Experimental results

BeAl2O4 (Pnma) was studied experimentally, and its elastic constant C66 equals 144 GPa.

As measured, Al2SiO5 (Pnnm) is found to have an elastic constant C66 of 112 GPa.

ZnSb (Pbca, 300 K) was studied experimentally, and its elastic constant C66 equals 36 GPa.

MgSiO3 (Pnma, orthorhombic perovskite (Pbnm), (Pbnm setting, 300 K) was studied experimentally, and its elastic constant C66 equals 190 GPa.